What is the band gap of PbGa2GeS6? It is around 2.37 eV. Eg(sodium metathioantimonite) = 1.73 eV. Consider Mg2SnS4, which has a band gap of around 2.05 eV. The conduction band of Hg3AsS4Br lies approximately 2.43 eV above its valence band. It takes around 2.13 eV to lift an electron across the band gap of Ba5In4Te4S7. KCuLa2S6 is known to have a band gap of 2.4 eV.